PrFe4As12
Band gap: 0 eV

Li2PtO3
Band gap: 2.3 eV